The band gap is 1.0 eV for PrMnO3 and 3.8 eV for Pr2O3.